Values from experiment

compound	value (experimental) [Cd fraction x in CdxCu1-xAl2O4]
Al2CdO4 (Fd-3m, powder): Solubility limit of Cd in the cubic spinel solid solution CdxCu1-xAl2O4 prepared at 1223 K: the spinel forms only up to this Cd fraction x, so at least 42% of the Cd of CdAl2O4 must be replaced by Cu; CdO and Al2O3 alone gave no spinel	0.58